Pentatitanium trisilicide (Ti5Si3) is metallic, so its band gap is 0 eV. For Li2Nd2Ti3O10, the band gap is about 3.65 eV. Er2Ti2S2O5 has a 1.94 eV band gap. For TiRh3, the band gap is zero. Take the band gap of ThSeO to be approximately 1.65 eV. IrSi3Th has a band gap of 0 eV. It is a metal.